NbSiAs has a band gap of 0 eV. It is a metal. Nb4N3 is a metal (E_g = 0 eV). Hf0.75Nb0.25 has a band gap of 0 eV. It is a metal. KTa0.5Nb0.5O3 is a wide-gap material whose band gap is 3.6 eV. Gadolinium niobate (GdNbO4) exhibits a band gap of around 4.93 eV. For Nb3O7F, the band gap is 3.39 eV.